For BaCu3GaS4, E_g = 2.2 eV.

For Ni3Ga, the gap is zero.

The gap of Nb5Ga3 is 0 eV, as it is metallic.

Consider Ga0.85In0.15Se, which has a gap of 1.89 eV.